Nb2O5
Band-gap energy: 3.4 eV

Ba3Lu4O9
Band-gap energy: 5.64 eV

Ti0.9532V0.0468O2
Band-gap energy: 3.12 eV

Pb0.67La0.22TiO3
Band-gap energy: 3.26 eV

BaZnBO3F
Band-gap energy: 5.56 eV

DyVO4
Band-gap energy: 3.72 eV